Band gap
- Ba₂AsSbSe₅: 1.43 eV
- Ba₅(BO₃)₃F: 5.3 eV
- BaTiO₃: 3.22 eV
- BaIrO₃: 0.15 eV
- Li₂BaGeS₄: 3.66 eV
- BaBrF: 8.3 eV